Ta₂Ge
Gap: 0 eV

EuNiGe₃
Gap: 0 eV

K₂Cu₂GeS₄
Gap: 2.3 eV

Tl₂GeS₃
Gap: 2.3 eV